Strontium bismuth niobium oxide has a wider forbidden gap (3.43 eV) than Mg3Sb1.1Bi0.9 (0.24 eV). For Ca4Bi6O13, the forbidden gap is around 2.82 eV. Eg(Sr3.00N0.97O0.050Bi1.060) = 0.89 eV. Going from Bi1.5Sb0.5Te1.7Se1.3 to DyV2BiO8, the forbidden gap rises from 0.24 eV to 2.66 eV.